Values from experiment

- PbS (Fm-3m): Hydrostatic pressure coefficient dEg/dP of the direct band gap of bulk rock-salt PbS (negative: the gap narrows under compression): value (experimental) -91 meV/GPa
- BN (P63/mmc): Pressure coefficient dE/dP of the indirect excitonic transition (the fundamental absorption onset) of hexagonal BN under hydrostatic pressure up to 2.5 GPa; negative means the gap narrows on compression (uncertainty 2 meV/GPa): value (experimental) -36 meV/GPa
- MoSe2 (P-6m2, film, 1 layer): Linear pressure coefficient of the A exciton (direct K-K optical gap, about 1.577 eV at zero pressure) photoluminescence energy of monolayer MoSe2 on diamond under hydrostatic pressure; positive means a blueshift under compression: value (experimental) 19.8 meV/GPa
- ZnO (P63mc, wurtzite): C gap (Gamma7c - Gamma7v-), hydrostatic pressure: value (experimental) 26.8 meV/GPa
- Zn3In2S6 (P3m1): pressure coefficient of the band gap, 0 to 12.88 GPa: value (experimental) 43 meV/GPa
- VSe2 (P-3m1, 1T trigonal, 300 K): omega2 branch at qCDW, linear up to 13 GPa: value (experimental) 0.3 meV/GPa
- WS2 (P-6m2, film, 1 layer, 295 K): Pressure coefficient dE/dP of the direct A exciton of monolayer WS2 adhering to silicon, from photoreflectance under hydrostatic pressure below about 1.7 GPa; positive means the energy rises under pressure (the substrate sets the in-plane compression): value (experimental) 30 meV/GPa
- InAs (F-43m): Linear hydrostatic pressure coefficient dEg/dP of the direct band gap of bulk zinc-blende InAs (positive: the gap widens under compression): value (experimental) 114 meV/GPa